It takes about 2.28 eV to lift an electron across the bandgap of cadmium phosphorus triselenide.

For Cd0.9432Zn0.0568Te, the bandgap is 1.55 eV.

Consider CsAgCdS2, which has a bandgap of about 2.42 eV.

Cd0.877Zn0.123Te has a bandgap of approximately 1.58 eV.

It takes 1.98 eV to lift an electron across the bandgap of Ca2CdP2.

It takes around 2.02 eV to lift an electron across the bandgap of cadmium diphosphide.

With a bandgap of 8.0 eV, cadmium(II) fluoride (CdF2) is an insulator.

It takes approximately 2.49 eV to lift an electron across the bandgap of Cs2CdGe3Se8.

Another example is Na6Cd7S10, with a bandgap of approximately 2.62 eV.

Take the bandgap of CsCdCeSe3 to be around 2.4 eV.